Table 2. Bandgap of some solids
Material	Eg (eV)
ZrMo2	0
ZrS3	2.1
Bi2Zr2O7	2.27
W2Zr	0
Pd2ZrIn	0
Fe0.17ZrSe2	0.43
Li2ZrTeO6	4.06
ZrAs	0
KZrCuSe3	0.9
KZrCuS3	1.4